IrMo3 has no band gap: it is a metal. ErIr4B4 is a metallic conductor, and has no band gap. The band gap of NpIr2 is 0 eV, as it is metallic. Bi2Ir is a metallic conductor, and has no band gap. GeIrTi is a metal, with no band gap. Ce2IrIn8 has no band gap: it is a metal. Ir2Y3 is metallic, so its band gap is 0 eV. For EuIr2, the band gap is zero. Take the band gap of SrIr4In2Ge4 to be 0.25 eV. LaIrP is a metal, with no band gap.